Reported measurements

Co3B (Pnma) was studied experimentally, and its unit cell equals a = 5.221 Å, b = 6.631 Å, c = 4.408 Å, 9.54 Å³ per atom.